Measured properties

As measured, NbFeSb (F-43m, polycrystal, 99% dense, 300 to 1073 K) is found to have a linear thermal expansion coefficient of 9 10⁻⁶/K.
Al2SiO5 (Pnnm, powder, along a, 300 to 1273 K) was studied experimentally, and its linear thermal expansion coefficient equals 13 10⁻⁶/K.
La0.95Ba0.05ScO2.975 (Pnma, 98% dense, 295 to 1173 K) was studied experimentally, and its linear thermal expansion coefficient equals 8.9 10⁻⁶/K.
As measured, Gd2Sn2O7 (Fd-3m, polycrystal, 320 K) is found to have a linear thermal expansion coefficient of 7.2 10⁻⁶/K.
As measured, Yb2Si2O7 (C2/m, polycrystal, 295 to 1523 K) is found to have a linear thermal expansion coefficient of 4.9 10⁻⁶/K.
As measured, URuGa (P-62m, in the basal plane, 300 K) is found to have a linear thermal expansion coefficient of 10.7 10⁻⁶/K.
NaBF4 (Cmcm, powder, along b, 293 to 513 K) was studied experimentally, and its linear thermal expansion coefficient equals 165 10⁻⁶/K.
Y (P63/mmc, in the basal plane, 295 K) was studied experimentally, and its linear thermal expansion coefficient equals 6 10⁻⁶/K.
As measured, Na0.99CrO2 (R-3m, in the basal plane, 300 K) is found to have a linear thermal expansion coefficient of 7.3 10⁻⁶/K.
Mg2TiO4 (Fd-3m, 298 to 473 K) was studied experimentally, and its linear thermal expansion coefficient equals 8.1 10⁻⁶/K.
Ca1.017Mg0.916Fe0.070Mn0.006Zn0.001Si0.995O4 (Pnma, 298 to 1223 K) was studied experimentally, and its linear thermal expansion coefficient equals 11.8 10⁻⁶/K.
Sn0.9Ge0.1Te (Fm-3m, 313 to 673 K) was studied experimentally, and its linear thermal expansion coefficient equals 18.9 10⁻⁶/K.
Ag2F (P-3m1, powder, in the basal plane, 295 K) was studied experimentally, and its linear thermal expansion coefficient equals 28 10⁻⁶/K.
CoTeO4 (P21/c, powder, along c, 298 K) was studied experimentally, and its linear thermal expansion coefficient equals 6.729 10⁻⁶/K.
Mg2FeH6 (Fm-3m, powder, 295 K) was studied experimentally, and its linear thermal expansion coefficient equals 19.5 10⁻⁶/K.
As measured, P (Cmce, powder, A17 orthorhombic, along b, 298 to 750 K) is found to have a linear thermal expansion coefficient of 12.08 10⁻⁶/K.
UNiAl (P-62m, 300 K) was studied experimentally, and its linear thermal expansion coefficient equals 12.2 10⁻⁶/K.
UNiGeH (P63/mmc, powder, 300 K) was studied experimentally, and its linear thermal expansion coefficient equals 12.5 10⁻⁶/K.
SrPbO3 (Pnma, 300 to 600 K) was studied experimentally, and its linear thermal expansion coefficient equals 10.4 10⁻⁶/K.
Zr2Co (I4/mcm, powder, along c, 303 to 573 K) was studied experimentally, and its linear thermal expansion coefficient equals -20 10⁻⁶/K.
CsPbCl3 (Pnma, 295 K) was studied experimentally, and its linear thermal expansion coefficient equals 42 10⁻⁶/K.
As measured, AgBr (Fm-3m, 295 K) is found to have a linear thermal expansion coefficient of 34.1 10⁻⁶/K.
PbMoO4 (I41/a, powder, along c, 298 to 1173 K) was studied experimentally, and its linear thermal expansion coefficient equals 30.5 10⁻⁶/K.
As measured, CdSe (P63mc, in the basal plane, 300 K) is found to have a linear thermal expansion coefficient of 4.13 10⁻⁶/K.